The accepted value for the band gap of AuSe is 0.6 eV. Au is a metallic conductor, and has no band gap.